CeRu4P12
Band-gap energy: 0.08 eV

ZnP2 (P41212)
Band-gap energy: 2.21 eV

LaOs4P12
Band-gap energy: 0 eV

ScV0.5P0.5O4
Band-gap energy: 3.46 eV